Another example is trieuropium tetrasulfide, with a band gap of around 1.7 eV.

What is the band gap of EuC4O4? It is 2.64 eV.

Consider cesium europium bromide, which has a band gap of 2.9 eV.

EuIr4In2Ge4's band gap is 0.26 eV.

The valence and conduction bands of EuZn2Sb2 are separated by approximately 0.45 eV.

K2EuGeSe5 is a semiconductor. Its band gap is 1.84 eV.